| Material | Gap (eV) |
|---|---|
| CsSnBr2Cl | 2.1 |
| Ca3Fe2Cl2O5 | 2.08 |
| Sr2ZnO2Cl2 | 3.66 |
| BiCoO3 | 1.7 |
| Co2MnSi | 0 |
| Pd0.5Co0.5 | 0 |